compound, source, value [% of Sn sites]
"Nb3Sn (Pm-3n): Solubility limit of Si on the Sn site of Nb3Sn: the approximate largest share of Sn that Si can replace while the A15 structure is kept, in alloys reacted at 1750 C", lab-measured, 50